RbF (Eg = 10.3 eV) is an insulator. The valence and conduction bands of RbCl are separated by 8.29 eV. RbOs2O6 has no bandgap: it is a metal. Take the bandgap of Rb2PtI6 to be around 1.33 eV. The bandgap is 2.45 eV in Rb1.56Ni0.78Ti7.22O16, against 1.45 eV in RbCu2VS4. RbTaGeS5 and Rb2Ba(MoO4)2 have bandgaps of 1.92 and 4.4 eV, respectively. RbAgSe4 is known to have a bandgap of around 1.58 eV. RbH is a wide-gap material with a bandgap of around 4.91 eV.